CuAlBrCl3
Band gap: 4.39 eV

niobium pentachloride (NbCl5)
Band gap: 2.7 eV

cuprous chloride
Band gap: 3.4 eV

Cs2SnCl2.57Br3.43
Band gap: 3.51 eV

Cs2KBiCl6
Band gap: 3.35 eV

Nd3WO6Cl3
Band gap: 3.66 eV

Cs2Tl2Cl6
Band gap: 2.5 eV

Cu(OH)Cl
Band gap: 2.4 eV

Hg4BiSe2Cl5
Band gap: 2.53 eV

silver chloride
Band gap: 3.2 eV